| Crystal | Band gap (eV) |
|---|---|
| PrO2 | 2.0 |
| PrMo6Se8 | 0 |